Bandgap
- Tc3Mo: 0 eV
- YMo6S8: 0 eV
- Mo6S8Tb: 0 eV
- Mo0.8Rh0.2: 0 eV
- KMo6S8: 0 eV
- ScMo6S8: 0 eV
- Be22Mo: 0 eV
- Mo6Te6I2: 0 eV
- BaMoO4: 4.43 eV
- Zn2Mo3O8: 1.9 eV